| Compound | Forbidden gap (eV) |
|---|---|
| Ni₂₁Zr₈ | 0 |
| molybdenum nickel boride (Mo₂NiB₂) | 0 |
| YbNiSn | 0 |
| CeAl₄Ni | 0 |